Table 9. Band-gap energy of some solids
Material	$E_g$ (eV)
GaV	0
Mo8Ga41	0